Lead monosulfide (PbS) is a narrow-gap material. Its band gap is 0.41 eV.

Tin(IV) sulfide possesses a band gap of 2.2 eV.

K3Ta2AsS11 is a semiconductor whose band gap is 2.21 eV.

For Sr2CoGe2S6O, the band gap is approximately 2.77 eV.

Li2Mg2Ge2S6 is known to have a band gap of 3.18 eV.

Calcium indium sulfide (Eg = 1.98 eV) is a semiconductor.